U3Sb4Rh3
Band-gap energy: 0 eV

LaAuSb2
Band-gap energy: 0 eV